composition, source, value [fraction of the cubic cell edge]
"Ca2Nb2O7 (Fd-3m, powder, 298 K): Fractional coordinate x of Nb (split site x,x,x) at 298 K with half the Ca replaced by Y (CaYNb2O7); the ideal pyrochlore position is 0.5000, and the excess is a disordered displacement of Nb along <111>", measured, 0.5081